Fe has a gap of 0 eV. It is a metal.

CdFe2O4 is a semiconductor. Its gap is around 2.3 eV.

Fe2SiSe4 is a semiconductor with a gap of 0.66 eV.

$E_g$(Fe1.4Ga0.6O3) = 2.46 eV.

Fe2SiS4's gap is around 1.54 eV.

The valence and conduction bands of Sr3Fe2Cl2O5 are separated by 2.2 eV.

With a gap of 0.18 eV, Al2(FeSi)3 is a narrow-gap material.

Fe3Th7 has no gap: it is a metal.

LiFeP2O7 possesses a gap of about 2.58 eV.

FePS has a 0.25 eV gap.